Table 7. Energy gap of some solids
Material	E_g (eV)
EuNbO₄	4.73
EuH₂	1.85